Band gap
- YVSe₂O₈: 2.7 eV
- YbVO₄: 3.79 eV